CeB₂Rh₂C is a metal (E_g = 0 eV).

The band gap of UIr₃B₂ is 0 eV, as it is metallic.

YRh₃B is metallic, so its band gap is 0 eV.

Iron hemiboride is a metal, with no band gap.